The forbidden gap is 2.8 eV in WO2Cl2, against 1.33 eV in CuBiSeCl2. The accepted value for the forbidden gap of CsPbBr1.5Cl1.5 is 2.72 eV. The forbidden gap in PbBiO2Cl amounts to approximately 2.55 eV. $E_g$(SnCl2) = 3.9 eV. Take the forbidden gap of CsPbBr2.1Cl0.9 to be 2.47 eV.